NbCl₅ is characterized by a bandgap of 2.7 eV. Nb₂CCl₂ is a metallic conductor, and has no bandgap. With a bandgap of about 3.4 eV, CuCl is a wide-gap material. What is the bandgap of CsPb₂Cl₅? It is 4.27 eV.